Reported measurements

composition & method & elastic constant C12 [GPa] \\
\hline
NaF (Fm-3m, 4.2 K) & experiment & 23 \\
Mg0.8Li0.1Sc0.1SiO3 (Pbcn, 295 K) & experiment & 76 \\
FeNi (Fm-3m) & experiment & 155 \\
Cu2O (Pn-3m, cuprite, simple cubic) & experiment & 105 \\
Mg2Sn (Fm-3m) & experiment & 21 \\
MgSiO3 (Pnma, orthorhombic perovskite (Pbnm), (Pbnm setting, 300 K) & experiment & 137 \\
C (Fd-3m, 300 K) & experiment & 124 \\
Ti3Al (P63/mmc) & experiment & 88 \\
KNO3 (Pnma) & experiment & 11 \\
AgBr (Fm-3m, 300 K) & experiment & 33 \\
Y3Al5O12 (Ia-3d, 295 K) & experiment & 111 \\
NiO (Fm-3m, 298 K) & experiment & 125 \\
AgCl (Fm-3m, at a low temperature, from ultrasonic speeds of sound, on a single crystal) & experiment & 39 \\
Fe0.272Ni0.728 (Fm-3m) & experiment & 144 \\
LiH (Fm-3m) & experiment & 15 \\
LiNbO3 (R3c, 296 K) & experiment & 55 \\